Laboratory data

| compound | elastic constant C11 [GPa], measured |
|---|---|
| Au (Fm-3m, 0 K) | 202 |
| Fe0.95O (Fm-3m) | 232 |
| Fe0.56Ni0.44 (Fm-3m) | 196 |
| TlInSe2 (I4/mcm) | 42 |